The band gap in PdPS amounts to 1.4 eV. La₃Pd₄Si₄ is a metal, with no band gap.